Reported measurements

compound, source, formation enthalpy [kJ/mol]
"Li2W0.85Mo0.15O4 (R-3, 298.15 K)", experimental, -1591
"GaHO2 (Pnma, powder)", experimental, -705.1
"AlV2C (P63/mmc, 298 K)", experimental, -188.3
SmFeO3 (Pnma), experimental, -1367
"PbWO4 (I41/a, 298 K)", experimental, -1121
"Zn2AsHO5 (Pnnm, powder, 298.15 K)", experimental, -1402
"CaMoO4 (I41/a, 298 K)", experimental, -1546
"BaS (Fm-3m, 298 K)", experimental, -459
"BaH2 (Pnma, 298 K)", experimental, -178.7
LiMoN2 (R3), experimental, -390
"ZrN (Fm-3m, 298 K)", experimental, -372
HfH2 (I4/mmm), experimental, -142
SbClO (P21/c), experimental, -374
"InAs (F-43m, at 298 K, by tin solution calorimetry)", experimental, -60
"NH4ClO4 (Pnma, at 298 K, by solution calorimetry)", experimental, -296
ZnAs2 (P21/c), experimental, -73.61
"SmClO (P4/nmm, powder)", experimental, -994.9
"Th3N4 (R-3m, 298.15 K)", experimental, -1315
"Yb5Si3 (P63/mcm, 298 K)", experimental, -386.4
"YbPb (P4/mmm, 300 K)", experimental, -130
Ag2SO3 (P21/c), experimental, -491
SrBr2 (P4/n), experimental, -718.1
"K2S2O8 (P-1, 298 K)", experimental, -1903
"SiAs2 (Pbam, 298 K)", experimental, -11.1
GdFeO3 (Pnma), experimental, -1370
"Co2FeAl (Pm-3m, 298 K)", experimental, -90
BaSiO3 (P212121), experimental, -1623
"YGa (Cmcm, powder)", experimental, -140
"Al2Se3 (Cc, powder, 298 K)", experimental, -566.8
"KH2F3 (P212121, 298.15 K)", experimental, -1256
MgH2 (P42/mnm), experimental, -76.1
Li3AlH6 (R-3), experimental, -311